Reported measurements

## NaLiB8O13 (C2/c, 296 K)
Experimental results
unit cell: 10.97 Å³ per atom

## Tl2Ag3P3O12 (C2/c, 293 K)
Experimental results
unit cell: 13.16 Å³ per atom

## ZnS (P63mc, nanostructure)
Experimental results
unit cell: a = 3.829 Å

## Ni0.99Co0.01Sb0.98As0.02S (P213)
Experimental results
unit cell: a = 5.933 Å